Experimental results

ZnGeP2 (I-42d): Approximate peak wavelength, at low temperature, of the shorter-wavelength of two sub-gap optical absorption bands that involve the singly ionised Zn vacancy in ZnGeP2 (an optical transition, not a thermal level) | measured | value 1.2 micrometre